| formula | value [Fe atoms per M2 site], experimental |
|---|---|
| Mg2SiO4 (Imma): Fraction of the octahedral M2 sites (Wyckoff 4e) occupied by Fe in wadsleyite with 8% of all Mg replaced by Fe; Fe avoids M2, since M1 holds 0.083 and M3 0.099 | 0.039 |